Al0.9In1.1Se3 is a semiconductor. Its energy gap is 2.3 eV. Eg(AlAs) = 2.16 eV.